| Material | Band gap (eV) |
|---|---|
| Ca3GeO | 0.8 |
| SrCu2O2 | 3.3 |